Reported measurements

## Ta (Im-3m, powder, 85 K): Change in volume per Ta atom on going from bcc to A15-type (Pm-3n) tantalum, V(A15) minus V(bcc), both at 85 K and ambient pressure; positive means A15 is larger (uncertainty 0.1)
Lab-measured results
value: 0.4 A^3/atom

## Ta (Im-3m, 300 K): Volume per atom of bcc Ta compressed to 10.6 GPa in helium at 300 K (1986 ruby scale), down from 18.033 A^3 at ambient pressure
Lab-measured results
value: 17.14 A^3/atom